SnCl2 possesses a band gap of 3.9 eV.

The band gap of C16H22Br6F2N2Sn is 2.58 eV.

ScPd2Sn has a band gap of 0 eV. It is a metal.

Going from NaSnAsS4 to Pb2.2Sn0.8O4, the band gap rises from 2.17 eV to 2.5 eV.

For ZnSnP2 (chalcopyrite), E_g = 1.66 eV.

What is the band gap of Li2BaSnS4? It is about 3.07 eV.

For Ag8SnSe6, the band gap is 0.82 eV.

Going from Cu2NiSnSe4 to Tl4Sn5S12, the band gap rises from 1.1 eV to 1.51 eV.